With a bandgap of 3.57 eV, KTaO3 (perovskite) is a wide-gap material.

Tantalum dioxyfluoride (TaO2F) has a bandgap of about 4.1 eV.

E_g(samarium orthotantalate) = 3.68 eV.

Tantalum disilicide is a metallic conductor, and has no bandgap.